Measured properties

formula, source, lanthanide valence
"YbS (Fm-3m, including a tiny signal from the oxidised surface, by hard x-ray photoemission, on a single crystal)", experimental, 2.01
"EuPtSi (P213, by Mössbauer spectroscopy)", experimental, 2
"UFeS3 (Cmcm, by x-ray absorption)", experimental, 4
"CeFeSi (P4/nmm, by L3-edge x-ray absorption, on a powder)", experimental, 3.23
"EuSi (Cmcm, by x-ray absorption, on a single crystal)", experimental, 2